## ZrPd2Sn (Fm-3m, powder, cubic MnCu2Al-type full Heusler, 300 K)
Experimental results
unit cell: a = 6.561 Å

## Re4Cl8O9 (P-1)
Experimental results
unit cell: 21.64 Å³ per atom

## La2NiO4 (Cmce)
Experimental results
unit cell: a = 5.45 Å, b = 12.512 Å, c = 5.527 Å, 13.46 Å³ per atom

## BaPt5 (P6/mmm)
Experimental results
unit cell: a = 5.51 Å, c = 4.34 Å

## C4N4S3 (Pbcn, 293 K)
Experimental results
unit cell: a = 3.897 Å, b = 16.881 Å, c = 10.91 Å, 16.31 Å³ per atom

## In5S5Cl (P21/m)
Experimental results
unit cell: 23.65 Å³ per atom

## CaH12CO9 (C2/c, 233 K)
Experimental results
unit cell: 8.22 Å³ per atom

## Fe2MnSi0.5Ga0.5 (Fm-3m, L2_1 full Heusler, 300 K)
Experimental results
unit cell: a = 5.736 Å

## SrV6O11 (P63/mmc)
Experimental results
unit cell: a = 5.807 Å, c = 13.19 Å, 10.70 Å³ per atom

## Ba2GeP2 (P21/c)
Experimental results
unit cell: a = 8.553 Å, b = 9.515 Å, c = 7.481 Å

## CaPd3P (Aea2, powder, 150 K)
Experimental results
unit cell: a = 8.922 Å, b = 8.984 Å, c = 8.747 Å

## Zr5Sn3C (P63/mcm)
Experimental results
unit cell: a = 8.427 Å, c = 5.8 Å, 19.82 Å³ per atom